Laboratory data

formula, source, Néel temperature [K]
"SrMn2Sb2 (P-3m1, from magnetic susceptibility and heat capacity, on a single crystal)", measured, 110
"EuCo2As2 (I4/mmm, of the Eu moments, by neutron diffraction, for Eu)", measured, 47